Experimental results

Ca2MgSi2O7 (P-421m, roughly, between 10 K and room temperature, from the excitation spectra of Eu²⁺) by measurement -> optical gap 7.0 eV
Sn0.99Co0.01O2 (P42/mnm, nanostructure, diffuse reflectance, 295 K) by measurement -> optical gap 3.39 eV
WS1.88Te0.12 (P63/mmc, film, 1 layer, photoluminescence, 295 K) by measurement -> optical gap 1.91 eV
MoSe2 (P63/mmc, monolayer, hexagonal monolayer, photoluminescence, 5 K) by measurement -> optical gap 1.64 eV